Reported measurements

- LiNbO3 (R3c, an activation energy of conduction, which may include making defects, from 430 to 890 °C, by impedance spectroscopy, on a near-stoichiometric single crystal, for Li): migration barrier (lab-measured) 1.18 eV
- SrTiO3 (Pm-3m, for the hopping of isolated oxygen vacancies, from anelastic relaxation spectra, for O): migration barrier (lab-measured) 0.6 eV
- LiBH4 (P63mc, of conduction, which may include making defects, for Li): migration barrier (lab-measured) 0.53 eV
- CsSnBr3 (Pm-3m, of diffusion, which may include making the defects, from 230 to 418 K, by NMR spin-lattice relaxation, on a sample made in solution, for Br): migration barrier (lab-measured) 0.299 eV
- LiAlO2 (P41212, for a jump between adjacent lithium sites, at 1,475 K, by neutron diffraction, on a powder, for Li): migration barrier (lab-measured) 0.72 eV
- GaI4Li (P21/c, as the activation energy of local diffusion, from 100 to 400 K, by muon-spin spectroscopy, on a powder, for Li): migration barrier (lab-measured) 0.268 eV
- Li4BH10N3 (I213, an activation energy of conduction, for Li): migration barrier (lab-measured) 0.26 eV
- TlBr (Pm-3m, an effective barrier for vacancies that may be paired, for Tl): migration barrier (lab-measured) 0.56 eV
- BaTiO3 (Pm-3m, by way of vacancies, from 466 to 1,273 K, from measured and published diffusion coefficients, for O): migration barrier (lab-measured) 0.7 eV